Table 2. Band gap of some solids
Material	Eg (eV)
GaNb4Se8	0.12
Os2Nb	0
Nb	0
Nb3Bi	0